E_g(Cu1.92Zn0.98Ge0.18Si0.85Se4) = 1.95 eV. Cu2BaSiSe4 exhibits a band gap of 2.62 eV. For dicalcium magnesium disilicate (Ca2MgSi2O7), the band gap is about 7.0 eV. The conduction band of Ce2SiS5 lies 2.34 eV above its valence band. With a band gap of approximately 3.2 eV, Cu2MgSiS4 is a wide-gap material. Pentaniobium trisilicide is a metal, with no band gap.